Gap
- C14H10: 3.9 eV
- YC2: 0 eV
- BC2N: 2.0 eV
- C (diamond): 5.47 eV
- Ca6As1.01Sb0.99N2: 1.5 eV
- Ca2V2O7: 2.67 eV
- CaPd2Ge2: 0 eV
- CaNi2: 0 eV
- La2CaB10O19: 8.3 eV
- CaS: 4.4 eV